Reported measurements

## Lu2MnS4 (Fd-3m): Curie-Weiss temperature of the paramagnetic susceptibility (negative means net antiferromagnetic coupling of the Mn spins; not an ordering temperature)
Measured results
value: -15 K

## MnNi (Pm-3m, polycrystal): Martensite start temperature, at which the cubic phase begins to turn into tetragonal L10 on cooling, in Ni50Mn45In5 (about 10% of the Mn of NiMn replaced by In); it falls as In is added
Measured results
value: 760 K

## MgB2 (P6/mmm, polycrystal, 30% dense): Superconducting transition temperature (zero resistance) of MgB2 with a nominal 1% of the Mg replaced by Cu, against 39.4 K undoped
Measured results
value: 38.9 K

## RbAlF4 (P4/mbm): Temperature of the discontinuous (first-order) structural transition of RbAlF4 between P4/mbm (stable below) and P4/mmm (stable above)
Measured results
value: 559.4 K

## Mg(MnSn)6 (P6/mmm): Ferromagnetic Curie temperature of unsubstituted MgMn6Sn6 (no Sn replaced by Ge, x = 0)
Measured results
value: 290 K

## MnGaPt (P63/mmc, powder): Transition temperature on cooling from the canted antiferromagnet to the canted state with an added incommensurate spin-density wave along c
Measured results
value: 148 K

## LiNbO3 (R3c, powder): Ferroelectric Curie temperature of LiNb0.06Ta0.94O3 (94% of Nb replaced by Ta)
Measured results
value: 999 K

## Sr2VO4 (I4/mmm): Approximate temperature at which short-range magnetic order appears when half of the Sr in Sr2VO4 is replaced by La (LaSrVO4); no long-range magnetic order is found down to 0.35 K
Measured results
value: 11 K

## SrO (Fm-3m): Critical (top) temperature of the solid-state miscibility gap of rock-salt SrO-BaO solid solutions, reached at Sr fraction 0.55 (Ba fraction 0.45); below it the alloy separates into Sr-rich and Ba-rich rock-salt phases
Measured results
value: 1356 K

## Ba3NbFe3(SiO7)2 (P321, powder): Néel temperature (antiferromagnetic order) with all Si replaced by Ge, Ba3NbFe3Ge2O14; down from 26 K for unsubstituted Ba3NbFe3Si2O14 in the same study
Measured results
value: 24 K

## Cu (Fm-3m): Melting temperature of copper under a pressure of 97 GPa, the top of the measured melting curve (the temperature itself, not its rise from ambient pressure)
Measured results
value: 3800 K

## Fe5SiB2 (I4/mcm): Curie temperature (ferromagnetic order) of Fe5Si1-xGexB2, unchanged as Ge replaces Si up to the solubility limit near x = 0.15
Measured results
value: 790 K